Cu₂CdSiS₄
Gap: 2.45 eV

Cu2.07Zn1.06Ge0.86Si0.10Se4
Gap: 1.36 eV

YCuTe₂
Gap: 0.6 eV

CaCuO₂
Gap: 1.5 eV

Cu₃ScS₃
Gap: 1.86 eV

LiVCuO₄
Gap: 2.15 eV

Cu2.95SbSe4
Gap: 0.29 eV

Cu1.93Zn0.98Si1.03Se4
Gap: 2.22 eV

Cu₂MnGeS₄
Gap: 2.21 eV

CuGa0.95In0.05Se2
Gap: 1.65 eV